Sn3PO5F has a wider band gap (3.62 eV) than lead tin tetrafluoride (3.5 eV).